Pd1.5Te2
Forbidden gap: 0 eV

GdPdBi
Forbidden gap: 0.08 eV

Pm
Forbidden gap: 0 eV

Pr5Si3
Forbidden gap: 0 eV

praseodymium (Pr)
Forbidden gap: 0 eV

praseodymium ruthenate
Forbidden gap: 0.25 eV

Lu0.5Pr0.5VO4
Forbidden gap: 3.21 eV

praseodymium sesquioxide (Pr2O3)
Forbidden gap: 3.8 eV

praseodymium monosilicide (PrSi)
Forbidden gap: 0 eV

Pr3IrO7
Forbidden gap: 0.5 eV